Some typical values of the bandgap are 0 eV for PdSbTe, 0 eV for Ta4Pd3Te16, 0 eV for Pd2ZrIn, 0 eV for palladium monotelluride (PdTe), 0 eV for Pm and 4.74 eV for praseodymium scandate (PrScO3).